TlPS3 (Immm) was studied experimentally, and its unit cell equals a = 6.89 Å, b = 7.93 Å, c = 9.02 Å, 24.7 Å³ per atom.
Li2Ca (P63/mmc, powder) was studied experimentally, and its unit cell equals a = 6.29 Å, c = 10.24 Å.
As measured, CrBH6C4N2F5 (C2/c, 300 K) is found to have a unit cell of 12.2 Å³ per atom.
As measured, Rb3As11 (Pbcn) is found to have a unit cell of a = 11.08 Å, b = 15.34 Å, c = 10.6 Å, 32.2 Å³ per atom.
FeH16Ru2C6Cl6O14 (P-1, 100 K) was studied experimentally, and its unit cell equals 13.1 Å³ per atom.
As measured, Si2N3H (Cmc21) is found to have a unit cell of a = 9.19 Å, b = 5.41 Å, c = 4.82 Å.
Ca0.64Y0.36F2.36 (Fm-3m, 293 K) was studied experimentally, and its unit cell equals a = 5.54 Å.
AgSbH6C4N2F6 (P21/c, 100 K) was studied experimentally, and its unit cell equals 12.9 Å³ per atom.